BiTeI has a 0.38 eV band gap.

Take the band gap of MnTe to be 1.3 eV.

TiTe2 is a metal, with no band gap.

For GaTe0.6Se0.4, the band gap is 1.78 eV.

With a band gap of 0.19 eV, Tl4PbTe3 is a narrow-gap material.

The accepted value for the band gap of PbFe2Te4 is 0.55 eV.

For PbTe0.5Se0.35S0.15, $E_g$ = 0.33 eV.

HfS1.81Te0.19 is a semiconductor with a band gap of 0.88 eV.

The conduction band of Ba2CdTeO6 lies 3.3 eV above its valence band.

How wide is the band gap in TeO3? It's 3.25 eV.